TaGe2 is a metal, with no band gap.

Consider Cd2Ta2O7, which has a band gap of 3.35 eV.

With a band gap of 3.84 eV, Sr2TaInO6 is a wide-gap material.

TaTe4 is metallic, so its band gap is 0 eV.

BaTa2V2O11 is a semiconductor. Its band gap is 2.36 eV.

Mn4Ta2O9 (Eg = 3.5 eV) is a wide-gap material.

The conduction band of CuTa2O6 lies 2.4 eV above its valence band.

K7TaAs4 has a band gap of about 1.8 eV.

Ta has no band gap: it is a metal.

Another example is SbTaO4, with a band gap of around 3.7 eV.